For Tl2In2SeS3, $E_g$ = 2.19 eV.

With a forbidden gap of approximately 0.95 eV, Cs2AgTlBr6 is a semiconductor.

Consider TlTaS3, which has a forbidden gap of 0.78 eV.

For Tl2Hg3Se4, the forbidden gap is around 1.57 eV.

The forbidden gap of Tl2GeSe3 (1.7 eV) is narrower than that of Tl2Ge2S5 (2.6 eV).

Consider Tl2Te3, which has a forbidden gap of around 0.7 eV.

Tl2TeI6 has a 1.47 eV forbidden gap.

Tl has a forbidden gap of 0 eV. It is a metal.

The accepted value for the forbidden gap of Tl3AsSe3 is around 1.3 eV.